Cs4PbCl6 is a wide-gap material with a bandgap of approximately 4.37 eV.

Pb5S2I6 (Eg = 1.8 eV) is a semiconductor.

With a bandgap of 2.67 eV, PbFe0.5Nb0.5O3 is a semiconductor.

Pa is a metallic conductor, and has no bandgap.

CdP2 is a semiconductor with a bandgap of about 2.02 eV.

The valence and conduction bands of AgBi(PSe3)2 are separated by 1.4 eV.

How wide is the bandgap in CuGe2P3? It's around 0.9 eV.

The bandgap of PuP is 0 eV, as it is metallic.

What is the bandgap of GaAs0.6P0.4? It is 1.91 eV.

NiPS3 is a semiconductor whose bandgap is approximately 1.6 eV.